Rb4CuSb2Cl12 (Eg = 0.9 eV) is a semiconductor.

Take the band gap of Mg3Sb1.5Bi0.5 to be 0.28 eV.

SbNbO4 has a 3.1 eV band gap.

How wide is the band gap in InSb2S4Cl? It's 1.8 eV.